| Compound | E_g (eV) |
|---|---|
| Sc6OsTe2 | 0 |
| Ga2Se0.6Te2.4 | 1.2 |